| Material | Eg (eV) |
|---|---|
| PbHg3Ti4O12 | 2.12 |
| Ti6Sn5 | 0 |
| Li2Nd2Ti3O10 | 3.65 |
| zirconium titanate | 3.65 |
| Ti2CuS4 | 0 |
| CeTi2O6 | 2.7 |
| Rb1.56Ni0.78Ti7.22O16 | 2.45 |
| zinc metatitanate | 3.1 |
| Ti0.95Sb0.05O2 | 3.1 |
| titanium trialuminide | 0 |